$E_g$(InSe) = 1.25 eV.

Mg₂GeSe₄ is a semiconductor with an energy gap of around 2.02 eV.

The energy gap of Sr1.31Pb0.69GeSe4 (1.65 eV) is narrower than that of Ga0.995B0.005Se (1.96 eV).

The energy gap is 2.24 eV in GaS0.37Se0.63, against 2.22 eV in Ba₂ZnCu₂(SeO)₂.

EuSe is a semiconductor. Its energy gap is 1.8 eV.

$E_g$(Cs₂MnP₂Se₆) = 2.19 eV.

Sn2SbS1.5Se0.5I3's energy gap is about 1.55 eV.

The energy gap of RuSe₂ is approximately 0.9 eV.